Gadolinium copper oxide has a 1.41 eV gap. Gadolinium oxyorthosilicate exhibits a gap of about 5.95 eV.